GdScS3 has a wider band gap (2.1 eV) than ZnSc2Se4 (1.35 eV). Al2Sc is a metallic conductor, and has no band gap. Consider Cu3ScS3, which has a band gap of around 1.86 eV. B4Ru4Sc is a metal (Eg = 0 eV). Mg(ScS2)2 has a 3.0 eV band gap. Sc3Rh is a metal (Eg = 0 eV). PdSc has a band gap of 0 eV. It is a metal. ScAs has no band gap: it is a metal. What is the band gap of ScS? It has none, as it is a metal.